Laboratory data

When BaCN2 (I4/mcm, powder, tetragonal) is measured, the highest zone-centre phonon is 1960 cm⁻¹.
Researchers measured NiWO4 (P2/c, powder, wolframite, monoclinic P2/c) and found that its highest zone-centre phonon is 890 cm⁻¹.
When Li2SO4 (P21/c) is measured, the highest zone-centre phonon is 1194 cm⁻¹.
When CaMoO4 (I41/a, powder, scheelite) is measured, the highest zone-centre phonon is 880 cm⁻¹.
When Bi2Se3 (R-3m) is measured, the highest zone-centre phonon is 173 cm⁻¹.
Researchers measured NaClO3 (P213) and found that its highest zone-centre phonon is 984 cm⁻¹.
When MgS (Fm-3m) is measured, the highest zone-centre phonon is 240 cm⁻¹.
Researchers measured YCI (C2/m) and found that its highest zone-centre phonon is 1588 cm⁻¹.
Researchers measured KRb2ScF6 (I4/m) and found that its highest zone-centre phonon is 506 cm⁻¹.
Researchers measured CuIn5S8 (F-43m, film, thiospinel, 300 K) and found that its highest zone-centre phonon is 360 cm⁻¹.
Researchers measured Ta3N5 (Cmcm, film, orthorhombic Ta3N5, 300 K) and found that its highest zone-centre phonon is 910 cm⁻¹.
Researchers measured AgCNO (P21/m, powder) and found that its highest zone-centre phonon is 2152 cm⁻¹.
Researchers measured GeTe (R3m, film, rhombohedral alpha) and found that its highest zone-centre phonon is 119 cm⁻¹.
When Lu2(CN2)3 (R-3c) is measured, the highest zone-centre phonon is 2080 cm⁻¹.
Researchers measured MnPSe3 (R-3, rhombohedral layered, paramagnetic, 90 K) and found that its highest zone-centre phonon is 506 cm⁻¹.
Researchers measured TaCu3S4 (P-43m, nanostructure) and found that its highest zone-centre phonon is 413 cm⁻¹.
When RbTa(GeO3)3 (P-6c2, powder) is measured, the highest zone-centre phonon is 983 cm⁻¹.
When RbO2 (I4/mmm, 300 K) is measured, the highest zone-centre phonon is 1140 cm⁻¹.
Researchers measured Al2CoO4 (Fd-3m, powder) and found that its highest zone-centre phonon is 751 cm⁻¹.
Researchers measured K3Cu(CN)4 (R3c) and found that its highest zone-centre phonon is 2094 cm⁻¹.
When BiNbO4 (Pnna, powder) is measured, the highest zone-centre phonon is 894 cm⁻¹.
When KZnF3 (Pm-3m) is measured, the highest zone-centre phonon is 408.1 cm⁻¹.
Researchers measured Bi2Te2.7Se0.3 (R-3m, tetradymite-type trigonal) and found that its highest zone-centre phonon is 136.5 cm⁻¹.
Researchers measured Ni3V2O8 (Cmce, powder, orthorhombic Kagome-staircase, 300 K) and found that its highest zone-centre phonon is 885 cm⁻¹.
Researchers measured Ca11C2N10 (P42/mnm, powder) and found that its highest zone-centre phonon is 2008 cm⁻¹.
Researchers measured Mn3O4 (I41/amd, tetragonal spinel, 300 K) and found that its highest zone-centre phonon is 660 cm⁻¹.
When CsNiCl3 (P63/mmc, powder) is measured, the highest zone-centre phonon is 258.1 cm⁻¹.
Researchers measured FePS3 (C2/m, at room temperature, by Raman scattering, on a single crystal) and found that its highest zone-centre phonon is 580 cm⁻¹.
When Na5Pr(WO4)4 (I41/a, powder) is measured, the highest zone-centre phonon is 935 cm⁻¹.
Researchers measured CuO (C2/c, film, monoclinic tenorite) and found that its highest zone-centre phonon is 627 cm⁻¹.
Researchers measured Rb2MnP2Se6 (P21/c, powder) and found that its highest zone-centre phonon is 480 cm⁻¹.
Researchers measured LaMnO3 (Pnma, Jahn-Teller distorted perovskite, 10 K) and found that its highest zone-centre phonon is 645 cm⁻¹.